Table 5. Energy gap of some solids
Material	E_g (eV)
Sr0.95Ti0.95Cu0.05O3	3.27
Cu₆PS₅Cl	2.22
Cu₂MgSnS₄	1.6
Cu2Sn0.5Si0.5S3	1.4